For Na2SrSnS4, the bandgap is 3.12 eV.

Consider SrB6, which has a bandgap of 1.0 eV.

It takes 0.62 eV to lift an electron across the bandgap of Sr2IrO4.

SrIrO3 is metallic, so its bandgap is 0 eV.